The band gap in CaSiN2 (orthorhombic) amounts to 4.16 eV.

Another example is Ca5Bi2(NH)2, with a band gap of 0.94 eV.

Ca2Ge7O16's band gap is 5.5 eV.

With a band gap of approximately 1.0 eV, Ca2CdAs2 is a semiconductor.

Ca2GdSbO6 is known to have a band gap of 4.7 eV.

Ca3Ir4Ge13 is a metallic conductor, and has no band gap.